In the laboratory, Cu2Cd0.983Sn0.928Ga0.014Se3.80 (I-42m, 295 K) shows a unit cell of a = 5.83 Å, c = 11.41 Å.
According to lab measurements, Sn (I41/amd, 298 K) has a unit cell of a = 5.83 Å, c = 3.18 Å, 27.0 Å³ per atom.
According to lab measurements, CH6F5N5O2S (P21/c, 293 K) has a unit cell of a = 5.37 Å, b = 12.61 Å.
According to lab measurements, RbBiF6 (R-3, powder) has a unit cell of c = 7.89 Å.
In the laboratory, Sr5B4TeO14 (P4/mnc, 293 K) shows a unit cell of a = 7.6 Å, c = 10.4 Å, 12.5 Å³ per atom.
According to lab measurements, CsSnCl0.3Br2.7 (Pm-3m) has a unit cell of a = 5.78 Å.
According to lab measurements, La0.40Sm0.40Dy0.42Er0.40Nd0.38O3 (C2/m, powder, B-type monoclinic (Sm2O3-type), 300 K) has a unit cell of a = 14.24 Å, b = 3.6 Å, c = 8.84 Å.
According to lab measurements, Nb5Pd4P4 (I4/m) has a unit cell of a = 10.31 Å, c = 3.64 Å.